Cd0.2595Hg0.7405Te is a narrow-gap material. Its band gap is 0.16 eV. In2Cu0.9AgTe4 has a wider band gap (0.89 eV) than CoGeTe (0.6 eV). With a band gap of 1.61 eV, Cd0.97Be0.03Te is a semiconductor.